Laboratory data

| compound | unit cell, experimental |
|---|---|
| Ba1.5Sr1.5V2O8 (R-3m) | a = 5.71 Å, c = 20.69 Å |
| Ca2Ge (P63mc) | a = 5.51 Å, c = 7.17 Å, 31.4 Å³ per atom |